## LaFeAsO (P4/nmm, powder, tetragonal ZrCuSiAs type, 300 K)
Lab-measured results
unit cell: a = 4.035 Å, c = 8.744 Å

## Lu2SiO5 (C2/c)
Lab-measured results
unit cell: a = 14.277 Å, b = 6.64 Å, c = 10.246 Å

## Nb0.95Ti0.05FeSb (F-43m)
Lab-measured results
unit cell: a = 5.946 Å

## Pb0.5Sn0.5Te (Fm-3m, cubic rocksalt, 300 K)
Lab-measured results
unit cell: a = 6.392 Å

## Mn3Ga (Fm-3m, 10 nm)
Lab-measured results
unit cell: a = 3.76 Å

## C5H5NIBr (P21/c, 110 K)
Lab-measured results
unit cell: 14.39 Å³ per atom

## ErSb (Fm-3m)
Lab-measured results
unit cell: a = 6.106 Å, 28.46 Å³ per atom

## ZrFe0.5Co1.5 (Fd-3m)
Lab-measured results
unit cell: a = 6.987 Å

## Al2.4Ga1.6Bi2O9 (Pbam, 293 K)
Lab-measured results
unit cell: a = 7.797 Å, b = 8.166 Å, c = 5.754 Å

## CuCr2O4 (I41/amd, powder, tetragonal distorted spinel, 298 K)
Lab-measured results
unit cell: a = 6.033 Å, c = 7.781 Å

## C8H32B6CrO2 (P21/c, 193 K)
Lab-measured results
unit cell: a = 9.224 Å, b = 8.725 Å

## SrPtPb (Pnma, 295 K)
Lab-measured results
unit cell: b = 4.763 Å

## As2O3 (P21/c)
Lab-measured results
unit cell: 15.30 Å³ per atom

## C6H5Br (P-1, 173 K)
Lab-measured results
unit cell: 11.21 Å³ per atom

## Li2SnTeO6 (Pnn2)
Lab-measured results
unit cell: a = 4.927 Å, b = 5.192 Å, c = 8.513 Å, 10.89 Å³ per atom

## La5AgPb3 (P63/mcm)
Lab-measured results
unit cell: a = 9.773 Å, c = 6.89 Å

## Ce2CrN3 (Immm)
Lab-measured results
unit cell: a = 3.404 Å

## C6H12N2O4 (P-1, 120 K)
Lab-measured results
unit cell: a = 5.068 Å, b = 5.592 Å, c = 7.247 Å

## CaMg2H24Cl6O12 (R-3)
Lab-measured results
unit cell: a = 10.12 Å, c = 17.325 Å, 11.38 Å³ per atom

## Ti0.679Cr0.321C0.969 (Fm-3m)
Lab-measured results
unit cell: a = 4.253 Å

## DyZrSb (I4/mmm, powder)
Lab-measured results
unit cell: c = 16.349 Å

## Pr2NCl3 (Ibam)
Lab-measured results
unit cell: a = 13.531 Å, b = 6.851 Å, c = 6.107 Å

## Ni2.92Ge0.356Al0.724 (Pm-3m)
Lab-measured results
unit cell: a = 3.578 Å

## CuZn2InSe4 (F-43m, 298 K)
Lab-measured results
unit cell: a = 5.734 Å

## Gd2Pt (Pnma)
Lab-measured results
unit cell: a = 7.186 Å, b = 4.813 Å, c = 8.854 Å, 25.52 Å³ per atom

## MgH4S2O9 (P21/c)
Lab-measured results
unit cell: 10.22 Å³ per atom

## AsPO4 (Pnma)
Lab-measured results
unit cell: a = 8.431 Å, b = 5.023 Å, c = 7.204 Å, 12.71 Å³ per atom

## Sc2O3 (Ia-3, powder)
Lab-measured results
unit cell: a = 9.841 Å

## CuC4N8H12 (P-1, 293 K)
Lab-measured results
unit cell: 9.36 Å³ per atom

## Cr3Ga (Pm-3n)
Lab-measured results
unit cell: a = 4.652 Å

## MgGaAu (P-62m, 296 K)
Lab-measured results
unit cell: a = 7.368 Å, c = 3.374 Å

## CsYbSe2 (P63/mmc, hexagonal delafossite-type, AA stacking, 100 K)
Lab-measured results
unit cell: a = 4.147 Å, c = 16.505 Å